Consider Bi6Fe2Ti3O18, which has a band gap of 2.5 eV. For CaF2, the band gap is 12.0 eV. Ag2F is a metallic conductor, and has no band gap. Consider InF3, which has a band gap of around 8.2 eV. The valence and conduction bands of CF0.5 are separated by 2.2 eV. With a band gap of 8.43 eV, KBe2BO3F2 is an insulator. Cd2NF is a semiconductor. Its band gap is 2.48 eV. NaSb3F10 is characterized by a band gap of around 5.0 eV. Another example is NaF, with a band gap of about 11.5 eV. Take the band gap of CdF2 to be approximately 8.0 eV.